| Material | E_g (eV) |
|---|---|
| Rb2Ag2GeSe4 | 1.83 |
| MnGe | 0 |
| CdGeP2 | 1.8 |
| CuFe2Ge2 | 0 |
| RbSmGeSe4 | 2.2 |
| HfGeTe4 | 0.6 |
| BaZnGeSe4 | 2.46 |
| Cu2.06Zn1.02Ge0.57Si0.41Se4 | 1.54 |
| RbGaGeS4 | 3.26 |
| Tl4GeS4 | 2.1 |